Reported measurements

Task: give the experimental result for CoH4(ClO)2 (C2/m, powder, 298 K).
Answer: unit cell a = 7.28 Å, b = 8.55 Å, c = 3.57 Å

Task: give the experimental result for C4H13O2N5Cl2 (C2/c, 298 K).
Answer: unit cell 10.2 Å³ per atom

Q: What unit cell has been measured for C11H8S5 (C2/m, 298 K)?
A: 13.1 Å³ per atom.

Task: give the experimental result for Tl4Sn5Sb8Se24 (C2/m, 293 K).
Answer: unit cell 27.5 Å³ per atom

Q: What unit cell has been measured for TbVO3 (Pnma, 295 K)?
A: a = 5.61 Å, b = 7.6 Å, c = 5.32 Å.

Q: What unit cell has been measured for SnF2 (P212121)?
A: a = 4.99 Å, b = 5.14 Å, c = 8.48 Å, 18.1 Å³ per atom.

Task: give the experimental result for C10H14CoN4O8 (P-1, 100 K).
Answer: unit cell 9.5 Å³ per atom

Q: What unit cell has been measured for GaS (R-3m, 3-layer polytype, powder)?
A: a = 3.6 Å, c = 23.45 Å.

Q: What unit cell has been measured for Yb2Ni15B9 (Cmce, 293 K)?
A: a = 15.93 Å, b = 11.59 Å, c = 11.23 Å, 10.0 Å³ per atom.

Task: give the experimental result for LaFe4Sb12 (Im-3, powder).
Answer: unit cell a = 9.14 Å

Task: give the experimental result for KPO2F2 (Pnma).
Answer: unit cell a = 8.04 Å, b = 6.21 Å, c = 7.63 Å, 15.9 Å³ per atom

Task: give the experimental result for Mg3B7ClO13 (F-43c).
Answer: unit cell a = 12.1 Å, 9.2 Å³ per atom

Task: give the experimental result for Li4Be3As3ClO12 (P-43n, 298 K).
Answer: unit cell a = 8.24 Å, 12.1 Å³ per atom

Q: What unit cell has been measured for Cu0.2Bi2Te2Se (R-3m, doped, rhombohedral tetradymite-type, Cu intercalated, hexagonal setting)?
A: c = 30.08 Å.

Q: What unit cell has been measured for Bi2Se3 (R-3m, powder, rhombohedral, hexagonal setting, 300 K)?
A: a = 4.14 Å, c = 28.7 Å.

Q: What unit cell has been measured for Co2FeAl0.6Si0.4 (Fm-3m)?
A: a = 5.69 Å.